| Material | E_g (eV) |
|---|---|
| magnesium silicon diphosphide (MgSiP2) | 2.03 |
| SrMg3SiN4 | 3.9 |
| Mg(ScSe2)2 | 2.3 |
| trimagnesium diantimonide (Mg3Sb2) | 0.82 |